Experimental results

Measurements on MnPSe3 (R-3, at 15 K, by inelastic neutron scattering, on a powder) yield a highest magnon energy of 8.5 meV. By experiment, one obtains for CaFe2As2 (I4/mmm, roughly, in the slightly orthorhombic low-temperature phase, at 10 K, by inelastic neutron scattering, on co-aligned single crystals) a highest magnon energy of 200 meV. Measurements on Sr2Cu(ClO)2 (I4/mmm) yield a highest magnon energy of 310 meV. Measurements on Ba2NiTeO6 (R-3m, roughly, at 2 K, by inelastic neutron scattering, on a polycrystal) yield a highest magnon energy of 10 meV. By experiment, one obtains for CeIn3 (Pm-3m, at 1.8 K, by inelastic neutron scattering, on a mosaic of single crystals) a highest magnon energy of 2.75 meV. Measurements on NiI2 (R-3m, at 5 K, by inelastic neutron scattering, on single crystals) yield a highest magnon energy of 37.5 meV. By experiment, one obtains for CeAgSb2 (P4/nmm, roughly, at 1.7 K, by inelastic neutron scattering, on two co-aligned single crystals) a highest magnon energy of 3 meV. Measurements on FeBiO3 (R3c, at 5 K, by inelastic neutron scattering, on co-aligned single crystals) yield a highest magnon energy of 72.5 meV.